ZnBi2O6
Bandgap: 1.8 eV

Ba2Cd(BO2)6
Bandgap: 4.59 eV